The gap of Li0.9Zn0.1Ge1.9Ga0.1N3 (3.72 eV) is narrower than that of LiSi2N3 (6.4 eV).